The band gap in zinc fluoride (ZnF2) amounts to 7.0 eV.

Take the band gap of Sn3PO5F to be 3.62 eV.